Values from experiment

| compound | value [meV/%], measured |
|---|---|
| InSe (R3m, gamma, layered, 300 K): magnitude of redshift of transition B per 1% uniaxial tensile strain | 43 |
| WS2 (P63/mmc, nanostructure, 3 layers): Shift of the direct A exciton of trilayer WS2 per 1% of in-plane uniaxial tensile strain, up to 0.9%, applied by bending the substrate; in-plane crystal direction not stated. Negative means a redshift under tension (uncertainty 4 meV/%) | -40 |
| InSe (R3m, nanostructure, 8 layers): Decrease of the band-gap photoluminescence energy of an 8-layer (about 6 nm) gamma-InSe flake per 1% in-plane uniaxial tensile strain (positive value = gap narrows under tension; strain up to 1.06%, in-plane direction not stated) | 154 |
| WSe2 (P63/mmc, few layer, 2 layers, AB-stacked 2H bilayer): rate of change of indirect PL gap with uniaxial tensile strain (substrate Poisson effect included) | 11.14 |